For CeOs4P12, the bandgap is approximately 0.3 eV. Another example is Cd2P3Cl, with a bandgap of 1.87 eV. YP is characterized by a bandgap of 1.0 eV. P2Pd3S8 exhibits a bandgap of 2.12 eV.